Eg(CsCdYSe3) = 2.54 eV. It takes around 2.43 eV to lift an electron across the band gap of Zn5CdSe6.